| Compound | Eg (eV) |
|---|---|
| Dy4GaSbS9 | 2.58 |
| CdDy2S4 | 2.5 |
| MgDy2S4 | 2.38 |
| dysprosium vanadate (DyVO4) | 3.72 |
| dysprosium oxychloride | 5.72 |
| Dy4Ti(SeO)4 | 0.31 |